Some typical values of the band gap are 0 eV for Nb5GaSn2, 3.2 eV for niobium dioxyfluoride, 3.2 eV for K3Li2Nb5O15, 0 eV for niobium disilicide (NbSi2), 2.7 eV for niobium(V) chloride, 0 eV for NbNi2Al, 1.0 eV for niobium pentaiodide (NbI5), 0 eV for NbMo6S8, 0.2 eV for Nb3Se12I and 0 eV for niobium mononitride (NbN).